BiGaTeO₆
Gap: 3.49 eV

CrBr₃
Gap: 1.48 eV

Nb₃Br₈
Gap: 0.37 eV

Tl₂TeBr₆
Gap: 2.06 eV

BiI0.3Br0.7
Gap: 0.2 eV

CdBr₂
Gap: 4.5 eV